With a band gap of about 3.9 eV, Li₂SrTa₂O₇ is a wide-gap material. LiAg₃(RuO₃)₂ is known to have a band gap of about 0.1 eV. Si₂Al₄O₄N₄ is known to have a band gap of 5.0 eV. YPO₄ is known to have a band gap of about 8.1 eV.